| Compound | E_g (eV) |
|---|---|
| Zn2SiO4 | 5.4 |
| PrSi | 0 |
| Al4SiC4 | 2.5 |
| Lu2Si2O7 | 7.15 |